What is the band gap of CsHgYSe3? It is 2.54 eV.

$E_g$(CsCe2CuSe4) = 1.55 eV.

CsCu5Se3 is characterized by a band gap of 1.4 eV.

CsCdCl3 ($E_g$ = 4.75 eV) is a wide-gap material.

Cs2Hg6S7 ($E_g$ = 1.63 eV) is a semiconductor.

CsTaN2 is a semiconductor. Its band gap is 2.2 eV.